The band gap of FeTe₂ is about 0.92 eV. FeS (E_g = 0.1 eV) is a narrow-gap material. E_g(FeZnMo₃O₈) = 1.2 eV. E_g(FePSe₃) = 1.3 eV. How wide is the band gap in LiFeP₂O₇? It's 2.58 eV. What is the band gap of PtFe? It has none, as it is a metal.